For LaZn, the bandgap is zero. Lanthanum stannate has a bandgap of approximately 4.5 eV. Lanthanum aluminate's bandgap is 5.6 eV. LaPt4Ge12 is a metallic conductor, and has no bandgap. LaMg is a metallic conductor, and has no bandgap. $E_g$(La3AsS5Br2) = 2.83 eV.